The bandgap is 0.23 eV for Cd0.2995Hg0.7005Te, 2.82 eV for Cd0.45Mg0.55Se, 2.59 eV for Li4CdSn2S7 and 2.5 eV for Li2CdGeSe4.